Take the gap of LiMgVO4 to be 3.43 eV.

K3Li2Nb5O15's gap is 3.2 eV.

The accepted value for the gap of Li2HfTeO6 is around 3.98 eV.

For LiCl, E_g = 9.4 eV.

LiB3O5 (E_g = 7.78 eV) is an insulator.

LiVCuO4 is a semiconductor whose gap is 2.15 eV.

The conduction band of Li4SnS4 lies about 3.54 eV above its valence band.

Li3InP2 exhibits a gap of about 1.99 eV.

For Li2BaGeSe4, the gap is about 2.4 eV.

The conduction band of Li2W2O7 lies 4.03 eV above its valence band.